Table 8. Band gap of some solids
Material	E_g (eV)
Bi1.1Sb0.9Te2S	0.36
KSbP₂S₆	2.9
cobalt triantimonide (CoSb₃)	0.23
InSb₂S₄Cl	1.8